Some typical values of the forbidden gap are 0 eV for Ce3Sn7, 0 eV for CeIn2Ni9, 3.2 eV for ceria, 0 eV for CeNiSi2, 0 eV for CeRhGe3, 0.08 eV for CeRu4P12, 0 eV for CeNiGe2, 0 eV for CePt2Si2, 0 eV for CeCoGe2 and 0 eV for CeRhSn.